Table 6. Band-gap energy of some solids
Material	$E_g$ (eV)
RuSi0.5Ge0.5	0.2
RuGa2	0.42
RuS1.96	1.38
Bi2OS2	0.99
TlS2	1.4
Cu3AsS4	1.24
Ba3In2O5Cu2S1.5Se0.5	1.65
TlS	0.9
C18H14N2O2S2	2.46
Y6Si2.5S14	2.4